Table 8. Bandgap of some solids
Material	Eg (eV)
Sr2MgMoO6	2.7
LaTiO3	0.2
CaFe2O4	1.9
MgGeO3	5.68